The conduction band of lutetium sulfide (Lu2S3) lies 3.18 eV above its valence band. Lutetium nitride is a semiconductor whose band gap is 1.6 eV. For Lu0.5Sc0.5FeO3, E_g = 1.75 eV. The band gap of LuRu2 is 0 eV, as it is metallic.